Values from experiment

[experimental] C34H24S2 (C2/c, 93.1 K): unit cell = a = 27.81 Å, b = 5.52 Å, c = 17.86 Å
[experimental] C3H4O (P1, 298 K): unit cell = 9.6 Å³ per atom
[experimental] Nb2SnO6 (C2/c): unit cell = 12.9 Å³ per atom
[experimental] NdPt5 (P6/mmm): unit cell = a = 5.35 Å, c = 4.39 Å
[experimental] Mn6P4H2O17 (Cc): unit cell = 11.4 Å³ per atom
[experimental] Tl2CuC2O6 (P21/c): unit cell = 14.3 Å³ per atom
[experimental] ZrB12 (Fm-3m): unit cell = a = 7.41 Å
[experimental] Na2LiAlF6 (P21/c, 293 K): unit cell = 10.6 Å³ per atom
[experimental] C8H22I6N2Pb (P21/c, 173 K): unit cell = 14.7 Å³ per atom
[experimental] Nb2Cu3O8 (P-1, powder, 300 K): unit cell = a = 5.18 Å, b = 5.48 Å, c = 6.01 Å
[experimental] CuPN2 (I-42d, powder): unit cell = a = 4.5 Å, c = 7.62 Å
[experimental] TaSe2 (P-3m1, powder): unit cell = a = 3.47 Å, c = 6.28 Å
[experimental] LaN (Fm-3m, powder): unit cell = a = 5.3 Å
[experimental] Cu2SnS1.5Se1.5 (Cc): unit cell = b = 11.74 Å
[experimental] C6H5ClN3O4 (P-1, 293 K): unit cell = 11.0 Å³ per atom
[experimental] H6C2N3 (P21/c, 295 K): unit cell = 7.9 Å³ per atom